Measured properties

Researchers measured Rb2HgO2 (I4/mmm) and found that its unit cell is a = 4.139 Å, c = 14.239 Å. When CaAlSiO4F (C2/c) is measured, the unit cell is a = 6.435 Å. Researchers measured Sn0.992Mg0.008O2 (P42/mnm, doped, rutile) and found that its unit cell is a = 4.739 Å, c = 3.187 Å. Researchers measured LiMn3H6Se8O24 (R-3, 293 K) and found that its unit cell is a = 11.12 Å, c = 14.843 Å, 12.62 Å³ per atom. When Ag2CO3 (P21/m, powder, 295 K) is measured, the unit cell is a = 4.852 Å, b = 9.549 Å, c = 3.254 Å. Researchers measured C6H4FN (P21/c, 100 K) and found that its unit cell is 10.15 Å³ per atom. When Tl3AsS3 (R3m) is measured, the unit cell is a = 9.57 Å, c = 6.991 Å, 26.41 Å³ per atom. When Gd3.92CoMg1.08 (F-43m) is measured, the unit cell is a = 13.731 Å. Researchers measured Fe3C (Pnma, 180 K) and found that its unit cell is a = 5.084 Å, b = 6.747 Å, c = 4.514 Å, 9.68 Å³ per atom. When ZnV2O4 (I41/amd, powder, 1.8 K) is measured, the unit cell is a = 5.953 Å, c = 8.374 Å. Researchers measured Sr2Cu(OH)6 (P21/c, powder, monoclinic) and found that its unit cell is c = 6.146 Å. When H10C4INO (P21/c, 294 K) is measured, the unit cell is 10.38 Å³ per atom. Researchers measured Zn0.4Cd0.6WO4 (P2/c, 293 K) and found that its unit cell is a = 4.919 Å, b = 5.843 Å, c = 5.03 Å. When BaH4Cl2O2 (P21/c) is measured, the unit cell is 14.52 Å³ per atom. Researchers measured Ti1.056Fe1.839Mo0.105 (P63/mmc) and found that its unit cell is a = 4.82 Å, c = 7.9 Å. Researchers measured Fe2.7Ni0.3GaTe2 (P63/mmc, doped, hexagonal layered van der Waals) and found that its unit cell is a = 4.058 Å, c = 16.08 Å.